Table 2. Energy gap of some solids
Material	Eg (eV)
Ce5Si3	0
magnesium silicide	0.78
Mg3Al2Si3O12	8.7
iron thiosilicate (Fe2SiS4)	1.54
tristrontium magnesium disilicate	5.96
Na2SrSiS4	3.87